RbPbCO3F
Energy gap: 4.1 eV

PbMo6Se8
Energy gap: 0 eV

PbCl2
Energy gap: 4.88 eV

AgPbSbS3
Energy gap: 1.5 eV

Ag2PbGeS4
Energy gap: 1.68 eV

AgPbBiSe3
Energy gap: 0.48 eV

ScNb(PbO3)2
Energy gap: 3.2 eV

CsPbPSe4
Energy gap: 2.08 eV

Pb3P2S8
Energy gap: 2.4 eV

PbBi2Se4
Energy gap: 0.32 eV